Table 8. Energy gap of some solids
Material	$E_g$ (eV)
Li₂Mg₂Ge₂S₆	3.18
Cu2GeS1.2Se1.8	1.26